How wide is the band gap in SrLa4Ti4O15? It's approximately 3.82 eV. The conduction band of strontium pyrotantalate lies 4.6 eV above its valence band.